The gap of Sr(ZnSb)₂ is 0.27 eV. La₄Sb₃ has a gap of 0 eV. It is a metal. Na(FeSb₃)₄ has no gap: it is a metal. AuSb₂ is a metal, with no gap. Take the gap of Li₃Sb (hexagonal) to be approximately 1.0 eV. CrSb₂ is a narrow-gap material with a gap of 0.16 eV.